Sr2Nb2O7 possesses an energy gap of 3.9 eV.

The energy gap of Cs2Nb4O11 is approximately 3.7 eV.

CrNbO4's energy gap is 2.39 eV.

Nb6Sn5 has an energy gap of 0 eV. It is a metal.

Nb3Al is metallic, so its energy gap is 0 eV.

Take the energy gap of ScNbO4 to be 4.8 eV.

SmNbO4 is a wide-gap material whose energy gap is 4.95 eV.

The energy gap of FeNbO4 is approximately 2.05 eV.

The energy gap of CeNbO4 is around 3.25 eV.

Pb2NbO2(SeO3)2Cl is a wide-gap material with an energy gap of about 3.67 eV.